The band gap is 3.3 eV for Ba2ZrTiO6, 4.9 eV for BaZr0.999Bi0.001O3, 0.95 eV for Ba2FeSbS5, 3.3 eV for Ba2CdTeO6, 0 eV for BaPtP, 10.6 eV for beryllia, 0 eV for beryllium (Be), 0 eV for RuBe2, 0 eV for Be5Os and 3.64 eV for Zn0.59Be0.41Se.